compound & method & value [meV/at.% Bi] \\
\hline
InSb (F-43m, zinc blende): linear change of band gap with Bi content, dE/dx, in InSb1-xBix & experiment & -36 \\